Table 2. Bandgap of some solids
Material	E_g (eV)
Ag0.5In0.5ZnS2	1.95
lithium indium ditelluride (LiInTe2)	1.5
indium phosphide (InP)	1.35
SmInO3	4.12
Al0.44In0.56P	2.33
indium(III) arsenide	0.36
Ba2YInTe5	1.36
zinc indium selenide (ZnIn2Se4)	1.82
Tl2InGaTe4	0.88
CuIn3Se5	1.21